The conduction band of TlBr lies about 2.68 eV above its valence band. BiOBr0.125I0.875 is a semiconductor whose band gap is around 1.75 eV. For Cs2AgTlBr6, E_g = 0.95 eV. Tl2TeBr6 is characterized by a band gap of 2.06 eV. Cs2AgBr2I is a wide-gap material whose band gap is around 3.53 eV. Bi4Br3IO4 has a 2.02 eV band gap. The band gap of Rb2SnBr5.5I0.5 is about 2.29 eV. Consider Cs4PbBr6, which has a band gap of approximately 3.9 eV. For CuTeBr, the band gap is approximately 1.4 eV. BiTeBr has a 0.62 eV band gap.